The band gap is 0 eV for CrBe12, 0 eV for Cr3Os, 0 eV for CeCrB4, 0 eV for K2Cr3As3, 3.21 eV for gadolinium orthochromite (GdCrO3) and 3.1 eV for neodymium orthochromite (NdCrO3).